Experimental results

- NbAg2P2S8 (Pnma): unit cell (measured) a = 12.22 Å, b = 26.37 Å, c = 6.75 Å, 20.9 Å³ per atom
- FeCuSe2 (P-42c): unit cell (measured) a = 5.53 Å, c = 11.05 Å, 21.1 Å³ per atom
- K2PO3F (Pnma): unit cell (measured) a = 7.54 Å, b = 5.95 Å, c = 10.16 Å, 16.3 Å³ per atom
- Ce2Ir3Sb4 (Pnma, orthorhombic Pr2Ir3Sb4 type, Pnma setting, 300 K): unit cell (measured) a = 16.17 Å, b = 4.57 Å, c = 10.95 Å
- Ca5Cu6O12 (P2/c): unit cell (measured) 12.2 Å³ per atom
- LiNiFeF6 (P42/mnm): unit cell (measured) c = 9.13 Å
- KFe3As4H2O16 (C2/c): unit cell (measured) 12.9 Å³ per atom
- HoCr3B4O12 (C2/c, 300 K): unit cell (measured) 9.6 Å³ per atom
- Nd2NiB10 (Pbam): unit cell (measured) a = 5.63 Å, b = 11.21 Å, c = 4.18 Å, 10.1 Å³ per atom
- SrPdPb (Pnma, 295 K): unit cell (measured) b = 4.78 Å
- C13H9N2 (P-1, 299 K): unit cell (measured) 10.3 Å³ per atom
- DyInPd2 (Fm-3m): unit cell (measured) a = 6.72 Å
- ThGeO4 (I41/a, powder): unit cell (measured) a = 5.14 Å, c = 11.54 Å
- ZrNBr (R-3m, powder, 270 K): unit cell (measured) c = 29.2 Å
- NaNiO2 (C2/m, powder): unit cell (measured) a = 5.32 Å, b = 2.85 Å, c = 5.58 Å
- CaRuO3 (Cmcm, powder, 300 K): unit cell (measured) a = 3.11 Å, b = 9.83 Å, c = 7.3 Å